With a band gap of 5.9 eV, BaTeH₂(OF₂)₂ is an insulator. The band gap is 9.0 eV in MnF₂, against 5.2 eV in PbClF. C₂₈H₂₀F₄N₆ is a semiconductor whose band gap is 0.81 eV.